Some typical values of the forbidden gap are 2.84 eV for CuAl0.5Ga0.5O2, 1.37 eV for Cu7GeSe5I, 1.7 eV for Cu2ZnSn0.5Si0.5S4 and 0 eV for LaCuSb2.